The band gap is 2.86 eV for CsPbBr0.3Cl2.7, 2.7 eV for mercuric bromoiodide (HgIBr), 5.1 eV for C4H10N2O4, 0 eV for chromium germanium carbide, 3.4 eV for manganese carbodiimide, 2.55 eV for K2PdC2, 0 eV for YB2C2, 0 eV for Mn3SnC, 0 eV for scandium monocarbide (ScC) and 0 eV for ThPt2B2C.